GeAs
Band-gap energy: 0.8 eV

AgAsS2
Band-gap energy: 2.08 eV

Mn2As4H32S16N8
Band-gap energy: 2.31 eV

In0.82Ga0.18As
Band-gap energy: 0.54 eV

ZnSiAs2
Band-gap energy: 1.7 eV

InAs
Band-gap energy: 0.36 eV

NaSnAs
Band-gap energy: 0.65 eV

RuAs2
Band-gap energy: 0.8 eV

Mg3As2
Band-gap energy: 2.6 eV

RbEuAsS3
Band-gap energy: 2.0 eV